{"formula": "Er2Te4SO14 (P-1, 100 K)", "source": "experimental", "unit cell": "14.0 Å³ per atom"}
{"formula": "Ti0.984Nb0.016 (P6/mmm)", "source": "experimental", "unit cell": "a = 4.63 Å, c = 2.83 Å"}
{"formula": "CeRhIn5 (P4/mmm)", "source": "experimental", "unit cell": "a = 4.65 Å, c = 7.54 Å"}
{"formula": "CeZnAl3 (I4mm, tetragonal BaNiSn3-type, 300 K)", "source": "experimental", "unit cell": "a = 4.26 Å, c = 11 Å"}
{"formula": "CoH18C2S2N2O12 (P-1, 293 K)", "source": "experimental", "unit cell": "8.6 Å³ per atom"}
{"formula": "BaNa2Cu(VO4)2 (C2/c, powder, monoclinic C2/c, 300 K)", "source": "experimental", "unit cell": "a = 9.44 Å, b = 5.69 Å, c = 14.05 Å"}
{"formula": "Ca0.98Mn0.87Mg0.10Zn0.05SiO4 (Pnma, 298 K)", "source": "experimental", "unit cell": "b = 6.49 Å"}
{"formula": "BPS4 (Ibam)", "source": "experimental", "unit cell": "a = 5.62 Å, b = 8.99 Å, c = 5.24 Å"}
{"formula": "Fe0.85Co0.15Si (P213, cubic B20, 300 K)", "source": "experimental", "unit cell": "a = 4.48 Å"}
{"formula": "C2H3O2 (P21/c, 220 K)", "source": "experimental", "unit cell": "8.7 Å³ per atom"}
{"formula": "ScAg4 (I4/m)", "source": "experimental", "unit cell": "a = 6.57 Å, c = 4.07 Å, 17.6 Å³ per atom"}
{"formula": "Na1.16In1.18Sb0.66O4 (Pnma, 298 K)", "source": "experimental", "unit cell": "b = 3.17 Å"}